Germanium(II) iodide (GeI2) has a 2.59 eV energy gap.

The energy gap of cobalt digermanide (CoGe2) is 0 eV, as it is metallic.

The accepted value for the energy gap of Cu2ZnSn0.5Ge0.5S4 is 1.94 eV.

Consider CuAlGeSe4, which has an energy gap of 2.25 eV.

For Cu2ZnSn0.3Ge0.7S4, the energy gap is 1.98 eV.

What is the energy gap of Ba2Cr4GeSe10? It is about 0.64 eV.